Sr3Ir4Sn13 is metallic, so its band gap is 0 eV.

SnSe0.7Te0.3 is characterized by a band gap of 0.64 eV.